Ba₂Mo₁₅Se₁₉ has a band gap of 0 eV. It is a metal.

What is the band gap of Zr₂SeC? It has none, as it is a metal.

NaSc(SeO₃)₂ exhibits a band gap of approximately 5.5 eV.

For zinc aluminum selenide (ZnAl₂Se₄), the band gap is around 3.5 eV.

With a band gap of around 1.82 eV, Zn0.11Cd0.89Se is a semiconductor.

It takes 1.69 eV to lift an electron across the band gap of Ce₄Se₃O₄.